Cu5Zn8 is a metal, with no band gap.

For Cu1.95Zn1.00Ge0.37Si0.64Se4, the band gap is around 1.78 eV.

ZnSc2Se4 possesses a band gap of 1.35 eV.

Cu1.93Zn0.98Si1.03Se4 is a semiconductor whose band gap is around 2.22 eV.

The band gap of LaMgZn2 is 0 eV, as it is metallic.

The valence and conduction bands of Li2ZnGeS4 are separated by 4.07 eV.